Measured properties

CoAl2O4 (Fd-3m, powder, 298 to 1273 K) | lab-measured | linear thermal expansion coefficient 8.72 10⁻⁶/K
Ga2O3 (C2/m, along c, 300 to 700 K) | lab-measured | linear thermal expansion coefficient 3.15 10⁻⁶/K